The bandgap of SiHO0.14 is 2.47 eV. U₃F₁₂(H₂O)'s bandgap is 3.8 eV. With a bandgap of approximately 2.45 eV, yttrium(III) hydride (YH₃) is a semiconductor. CH₄N₂O has a 6.18 eV bandgap. NH₄Zn₂BO₃Cl₂ possesses a bandgap of 6.53 eV. Take the bandgap of water to be 7.4 eV.